CsGdZnS₃'s gap is around 3.7 eV.

NaYbSe₂ ($E_g$ = 1.9 eV) is a semiconductor.

The gap of Ge₂Pd₂Yb is 0 eV, as it is metallic.

The conduction band of diytterbium trisulfide lies about 2.38 eV above its valence band.

Yb(MnSb)₂ is a narrow-gap material whose gap is approximately 0.4 eV.

GePtYb has a gap of 0 eV. It is a metal.